| Compound | E_g (eV) |
|---|---|
| Cs3Bi0.8Sb1.2Br9 | 2.45 |
| Ce₃Sb₄Au₃ | 0.07 |
| RuSb₂Te | 1.2 |
| Si₂Sb₂Te₅ | 0.62 |